| Compound | Gap (eV) |
|---|---|
| Tl2Ge2S5 | 2.6 |
| PbGa2GeS6 | 2.37 |
| Ba3GeTeS4 | 2.5 |
| Rb4GeP4Se12 | 2.0 |
| Cs2MgGe3Se8 | 2.04 |
| Li4GeS4 | 4.13 |
| Sr1.31Pb0.69GeSe4 | 1.65 |
| AgLa3GeS7 | 2.5 |
| GeP | 0.9 |
| MnZn(GeN2)2 | 2.6 |